{"formula": "GaS (P63/mmc): Relative pressure coefficient (1/ν)(dν/dP) of the highest Raman mode of bulk GaS, A1g at 360 cm-1, under hydrostatic pressure (not biaxial strain); positive means stiffening on compression", "source": "experimental", "value [1e-6 per bar]": 1.5}